For YbGa5Co, the bandgap is zero.

La2Co2Se2O3 is characterized by a bandgap of around 1.4 eV.

What is the bandgap of Ti4Co2O? It has none, as it is a metal.

What is the bandgap of FeCo? It has none, as it is a metal.

What is the bandgap of Co2Sc? It has none, as it is a metal.

CoSn3 is a metal (Eg = 0 eV).